Consider Pb0.85Sn0.15Te, which has a band gap of approximately 0.11 eV.

Cu₃Sn is metallic, so its band gap is 0 eV.

SrSn₄ is a metal, with no band gap.

It takes around 3.0 eV to lift an electron across the band gap of CdSnO₃.

With a band gap of 2.6 eV, K₃Rb₃Zn₄Sn₃Se₁₃ is a semiconductor.

Take the band gap of AgAlSnSe₄ to be about 1.85 eV.

Sn₂S₃ possesses a band gap of 1.1 eV.

Tl₂Sn(AsS₃)₂ possesses a band gap of about 1.68 eV.

CsSnCl1.5Br1.5's band gap is 2.26 eV.

For Na₂BaSnS₄, Eg = 3.27 eV.